FePd3 is a metal (E_g = 0 eV).

It takes around 1.82 eV to lift an electron across the gap of potassium tetrabromopalladate.

For SrPd2Bi2, the gap is zero.

Pd5P2 is a metal, with no gap.

What is the gap of PdRhO2? It has none, as it is a metal.

Bi2Pd has no gap: it is a metal.